Bi2O2NCN is a semiconductor whose bandgap is approximately 1.8 eV. What is the bandgap of C2H8CdI2N4S2? It is about 3.83 eV. MoWC2 is metallic, so its bandgap is 0 eV. Vanadium carbide (VC) is a metal, with no bandgap. Lanthanum sesquicarbide is a metallic conductor, and has no bandgap. C22H22N2O2S2 is a semiconductor whose bandgap is around 2.73 eV. The bandgap of V8C7 is 0 eV, as it is metallic. The bandgap in Cu(NCS)2 amounts to 1.3 eV. For Zr2SeC, the bandgap is zero. For EuC4O4, the bandgap is around 2.64 eV.